With a band gap of about 2.8 eV, NaIn0.9Fe0.1O2 is a semiconductor. Take the band gap of Zn4In2S7 to be about 2.79 eV. How wide is the band gap in Ba3In2Cu2Se2O5? It's about 1.32 eV. YbIn5Co is a metallic conductor, and has no band gap.